| Compound | Eg (eV) |
|---|---|
| Cu₂GeSe₃ | 0.78 |
| La₃LuSe₆ | 1.26 |
| BaCuSeF | 3.0 |
| CsInSe₂ | 2.81 |
| Fe₅Si₃ | 0 |
| Ru₂Si₃ (orthorhombic) | 1.08 |
| Si₂Sb₂Te₅ | 0.62 |
| Mg₂SiO₄ | 8.7 |
| Ir₃Si₅ | 1.2 |
| NaAlSi | 0 |